## KNO3 (Pnma, at 589 nm, middle principal value)
Lab-measured results
refractive index: 1.504

## CoSb2(H4O3)6 (P3, at 589 nm, in the basal plane)
Lab-measured results
refractive index: 1.589

## Tl2MgS2O14H12 (P21/c, powder, at 589 nm, least principal value)
Lab-measured results
refractive index: 1.57

## RbBr (Fm-3m, powder, at 589 nm)
Lab-measured results
refractive index: 1.553